For SrNi5As3, the bandgap is zero. SrZnSnS4 has a bandgap of approximately 2.83 eV.